Bandgap
- Li3SrMnN3: 1.11 eV
- BiLi: 0 eV
- Li0.062Ni0.938O: 3.89 eV
- Li2BaSnS4: 3.07 eV